KMnCuTe2 (Eg = 0.95 eV) is a semiconductor. Zirconium tritelluride (ZrTe3) has a band gap of 0 eV. It is a metal.